Consider LaZrO₂N, which has a band gap of 2.8 eV. AlLa has a band gap of 0 eV. It is a metal. What is the band gap of LaNiAsO? It has none, as it is a metal. For LaZn₁₁, the band gap is zero.